Table 1. Band gap of some solids
Material	Eg (eV)
PtBiTe	0
BiB2O4F	4.43
silver bismuth telluride (AgBiTe2)	0.3
silver bismuth tetraiodide	1.72
BiSbYO4Cl	2.35
Mg3Sb1.4Bi0.6	0.27